TlPbI₃ is a semiconductor with a band gap of around 2.3 eV.

Another example is PbClF, with a band gap of 5.2 eV.